{"formula": "CoCu2SnSSe3 (I-42m, 97% dense, 295 K)", "source": "experimental", "bulk modulus [GPa]": 44.1}
{"formula": "NaGaSi2O6 (C2/c, clinopyroxene, 300 K)", "source": "experimental", "bulk modulus [GPa]": 122}
{"formula": "SmH3 (P-3c1)", "source": "experimental", "bulk modulus [GPa]": 70}
{"formula": "Na2OsO4 (P-62m, powder, hexagonal, 300 K)", "source": "experimental", "bulk modulus [GPa]": 42.8}
{"formula": "Si0.929Al0.071O1.972H0.016 (P42/mnm)", "source": "experimental", "bulk modulus [GPa]": 290}
{"formula": "Ti0.86Al0.10V0.04 (P63/mmc, alpha (hcp), 300 K)", "source": "experimental", "bulk modulus [GPa]": 101}
{"formula": "LaNi5 (P6/mmm)", "source": "experimental", "bulk modulus [GPa]": 126.8}
{"formula": "ZrW2O8 (P213, alpha, cubic, 300 K)", "source": "experimental", "bulk modulus [GPa]": 75.5}